SrSn0.8Al0.2O3 is a wide-gap material with a band gap of 4.0 eV.

The valence and conduction bands of Cs2SnCl4.25Br1.75 are separated by 3.77 eV.

Copper cadmium tin selenide and Ag2MnSnS4 have band gaps of 0.94 and 2.0 eV, respectively.

CoSn3 has no band gap: it is a metal.

Sn4Ir is metallic, so its band gap is 0 eV.